According to lab measurements, Pb0.86Sn0.14Se (Fm-3m, transverse, 4.2 K) has an electron mass of 0.011 m_e.
In the laboratory, AlSb (F-43m, transverse) shows an electron mass of 0.26 m_e.
According to lab measurements, Cd(GaS2)2 (I-4, in the basal plane, 10 K) has an electron mass of 0.19 m_e.
According to lab measurements, GaSb (F-43m) has an electron mass of 0.039 m_e.
According to lab measurements, Zn0.94Cd0.06Se (F-43m, 10.5 nm, 4.2 K) has an electron mass of 0.145 m_e.
In the laboratory, InSb (F-43m, film, zinc blende, 4 K) shows an electron mass of 0.0149 m_e.
In the laboratory, CuCl (F-43m) shows an electron mass of 0.5 m_e.
According to lab measurements, CuI (F-43m) has an electron mass of 0.3 m_e.
According to lab measurements, Cd0.22Hg0.78Te (F-43m, 4.2 K) has an electron mass of 0.0089 m_e.
In the laboratory, GaP (F-43m, transverse) shows an electron mass of 0.21 m_e.
In the laboratory, CdSe (P63mc, along c) shows an electron mass of 0.115 m_e.
According to lab measurements, Cd1.45In1.1Sn0.45O4 (Fd-3m) has an electron mass of 0.18 m_e.
According to lab measurements, MoSe2 (P63/mmc, monolayer, 1H monolayer) has an electron mass of 0.8 m_e.
In the laboratory, Cd2SnO4 (Fd-3m, film) shows an electron mass of 0.22 m_e.
According to lab measurements, Bi2Se3 (R-3m, film, rhombohedral tetradymite, in the basal plane, 1.6 K) has an electron mass of 0.14 m_e.
According to lab measurements, In3GaAs4 (F-43m, 30 nm, 1.8 K) has an electron mass of 0.038 m_e.